The accepted value for the band gap of RhI3 is 1.2 eV.

What is the band gap of Rh3Y? It has none, as it is a metal.

RhAs2 is a semiconductor. Its band gap is about 1.15 eV.

Eg(LuRhO3) = 2.2 eV.

NbPRh has no band gap: it is a metal.

For Rh3La7, the band gap is zero.

What is the band gap of Bi3Rh? It has none, as it is a metal.

CeRhAl4Si2 is metallic, so its band gap is 0 eV.

LiGa2Rh has a band gap of 0 eV. It is a metal.

Rh2Ga9 has no band gap: it is a metal.